Reported measurements

When Rb2PtBr4 (P4/mmm, powder) is measured, the highest zone-centre phonon is 231 cm⁻¹.

Researchers measured Cs2UCl6 (P-3m1) and found that its highest zone-centre phonon is 311 cm⁻¹.

Researchers measured C6F4O2 (P21/c, powder) and found that its highest zone-centre phonon is 1700 cm⁻¹.

When CrSi2 (P6222, the highest Raman-active mode, at 295 K, by Raman spectroscopy, on a single crystal) is measured, the highest zone-centre phonon is 456 cm⁻¹.